Y4GaSbS9 is a semiconductor. Its band gap is 2.06 eV.

Y3Co is a metal (E_g = 0 eV).

How wide is the band gap in YPO4? It's 8.1 eV.

Y4O4Se2.83's band gap is around 1.28 eV.